The band gap is 2.23 eV for LiCu₃TiS₄ and 0.53 eV for copper iron sulfide (CuFeS₂).